Values from experiment

| composition | value [cm-1 per % strain], lab-measured |
|---|---|
| C (P63/mmc, nanostructure, 2 layers): Shift of the Raman G (zone-centre in-plane) mode of Bernal bilayer graphene per 1% of equibiaxial in-plane tensile strain (negative = softens under tension), for strains of up to 0.42% | -57.2 |
| Se (P3221, nanostructure): Red shift of the A1 chain-breathing Raman mode (237 cm-1) of trigonal Se per 1% of uniaxial tensile strain along the c axis [0001]; a positive value means the frequency falls under tension | 0.56 |